Sn1.03Te (Eg = 0.21 eV) is a narrow-gap material. For Sn3PO5F, Eg = 3.62 eV.